Table 7. Gap of some solids
Material	Eg (eV)
LiNb0.25Ta0.75O3	4.18
Na2Nb4O11	3.6
Nb6C5	0
La3NbO7	3.9
Nb4NiSi	0
Nd2S3	2.65